Experimental results

Measurements on OsP2 (Pnnm, powder, diffuse reflectance, 298 K) yield a band gap of 1.13 eV.

By experiment, one obtains for GaAs0.994N0.006 (F-43m, film, photoluminescence peak at 10-300 K, 0 K) a band gap of 1.37 eV.

Measurements on Cu3AsS4 (I-42m) yield a band gap of 1.2 eV.

By experiment, one obtains for Sn0.45Ca0.55S (Fm-3m, optical absorption edge) a band gap of 1.3 eV.

By experiment, one obtains for BiCuSO (P4/nmm, powder, tetragonal ZrCuSiAs type, UV-Vis diffuse reflectance, 300 K) a band gap of 1.1 eV.

By experiment, one obtains for Cu3AsS4 (Pmn21, powder, diffuse reflectance absorption edge) a band gap of 1.28 eV.

By experiment, one obtains for GdPdBi (F-43m, polycrystal, Arrhenius slope of high-temperature resistivity) a band gap of 0.08 eV.

Measurements on CuIn0.925Ga0.075Se2 (I-42d, nanostructure, room-temperature optical absorption) yield a band gap of 1.18 eV.